La₃Sn₅
Band gap: 0 eV

LaIrSi
Band gap: 0 eV